The band gap is 2.5 eV for CsAu and 0 eV for UAuCu4.